Band gap
- Cd2BiVO6: 2.78 eV
- V3In: 0 eV
- VI3: 0.7 eV
- CsVO3: 3.1 eV